Table 6. Bandgap of some solids
Material	E_g (eV)
PuPt2	0
Pu2C3	0
PuRh2	0
PuC	0